PbBi4Te7 is known to have a gap of about 0.2 eV. RhBi2 is a metal, with no gap. BiI0.3Br0.7 has a gap of approximately 0.2 eV. The gap in Bi2Te1.6S1.4 amounts to about 0.2 eV. CaBi3 has a gap of 0 eV. It is a metal. Cs3Bi0.96Sb1.04Br9 has a gap of 2.47 eV.